The band-gap energy is 2.89 eV for NaInS1.5Se0.5 and 0.13 eV for GaNb₄S₈.